Some typical values of the band gap are 0 eV for CuZn, 3.5 eV for indium gallium zinc oxide (InGaZnO4), 0 eV for zirconium(III) nitride, 1.96 eV for BaHf0.64Zr0.36S3, 0 eV for Zr5Re24, 0.5 eV for ZrGeTe4, 1.2 eV for zirconium(IV) selenide, 1.88 eV for BaHf0.176Zr0.824S3, 1.44 eV for RbCuZrS3 and 0 eV for Pb3Zr5.